As measured, Ba2CuBrO2 (R-3m) is found to have a unit cell of a = 4.281 Å, c = 29.417 Å, 25.94 Å³ per atom. As measured, GeBi4Te7 (P-3m1, powder) is found to have a unit cell of a = 4.356 Å, c = 23.928 Å. As measured, Cu2ZnGeSe4 (I-4, kesterite) is found to have a unit cell of a = 5.603 Å, c = 11.045 Å. As measured, SiO2 (P21/c) is found to have a unit cell of 11.28 Å³ per atom. As measured, C5H5N (Fdd2, 100 K) is found to have a unit cell of a = 13.398 Å, b = 19.349 Å, c = 6.309 Å, 9.29 Å³ per atom. BaCu2SiSe4 (P3221, 296 K) was studied experimentally, and its unit cell equals c = 16.083 Å. As measured, YMn4Cu3O12 (Im-3) is found to have a unit cell of a = 7.254 Å, 9.54 Å³ per atom. Mg0.5Fe0.5Sb2O4F0.31 (P42/mbc, schafarzikite-type, fluorine in channels, 300 K) was studied experimentally, and its unit cell equals a = 8.454 Å, c = 5.945 Å. LiBO2 (P21/c, monoclinic, infinite BO2 chains, P2_1/c setting) was studied experimentally, and its unit cell equals a = 5.853 Å, b = 4.346 Å. As measured, C6H4BrNO (P21/c, 290 K) is found to have a unit cell of b = 6.29 Å. BiSCl0.975I0.025 (Pnma) was studied experimentally, and its unit cell equals a = 7.795 Å, b = 3.999 Å, c = 9.957 Å. CaZn2As2H8O12 (Pc) was studied experimentally, and its unit cell equals 10.87 Å³ per atom. Pr4Se3O4 (Amm2) was studied experimentally, and its unit cell equals c = 12.926 Å. AgBiP2Se6 (R-3, 293 K) was studied experimentally, and its unit cell equals a = 6.652 Å, c = 39.615 Å, 25.30 Å³ per atom. As measured, CoN (F-43m, powder) is found to have a unit cell of a = 4.297 Å. As measured, HgH6C2SIN (P21/c, 90 K) is found to have a unit cell of 13.89 Å³ per atom. As measured, Co3Mo3C0.62N0.38 (Fd-3m) is found to have a unit cell of a = 11.069 Å. As measured, Mg2SiO4 (Pnma, 295 K) is found to have a unit cell of a = 10.205 Å, b = 5.984 Å, c = 4.754 Å, 10.37 Å³ per atom. TaNbMoW (Im-3m) was studied experimentally, and its unit cell equals a = 3.22 Å. As measured, K5Sb4 (C2/m, 293 K) is found to have a unit cell of a = 12.319 Å, b = 5.487 Å, c = 11.258 Å. LaBrO (P4/nmm) was studied experimentally, and its unit cell equals a = 4.159 Å, c = 7.392 Å, 21.31 Å³ per atom. As measured, AlCr3B4 (Pmmm) is found to have a unit cell of a = 2.96 Å, b = 2.98 Å, c = 8.01 Å, 8.83 Å³ per atom. Cu2SiS3 (Cc, powder) was studied experimentally, and its unit cell equals a = 6.33 Å, b = 11.23 Å, c = 6.27 Å. As measured, Cs2SnBr0.52Cl5.48 (Fm-3m) is found to have a unit cell of a = 10.418 Å. K3NiO2 (P43212, powder) was studied experimentally, and its unit cell equals a = 6.036 Å, c = 14.052 Å. As measured, UIn3 (Pm-3m, AuCu3-type cubic) is found to have a unit cell of a = 4.601 Å. As measured, NaCrTe2 (P-3m1, powder) is found to have a unit cell of a = 4.005 Å. As measured, BaCuSi4O10 (P4/ncc) is found to have a unit cell of a = 7.441 Å, c = 16.137 Å, 13.96 Å³ per atom. As measured, Yb5Si3SO12 (P63/m) is found to have a unit cell of a = 9.724 Å, c = 6.485 Å, 12.64 Å³ per atom. As measured, MnP3H12CN3O6 (P-1, 302 K) is found to have a unit cell of 10.69 Å³ per atom. As measured, Bi(BO2)3 (C2) is found to have a unit cell of a = 7.12 Å, b = 4.995 Å, c = 6.508 Å. TbGaPt (Pnma) was studied experimentally, and its unit cell equals a = 6.887 Å, b = 4.399 Å, c = 7.621 Å, 19.24 Å³ per atom.